According to lab measurements, Mg0.76Fe0.24O (Fm-3m) has an elastic constant C44 of 123 GPa.
In the laboratory, LiNbO3 (R3c, 296 K) shows an elastic constant C44 of 60 GPa.